Band-gap energy
- CsCe2CuSe4: 1.55 eV
- Dy4Ti(SeO)4: 0.31 eV
- Sr2GeSe4: 2.0 eV
- CuGa0.75In0.25Se2: 1.46 eV
- Li3Ge3Se6: 2.08 eV
- CoSe2: 0 eV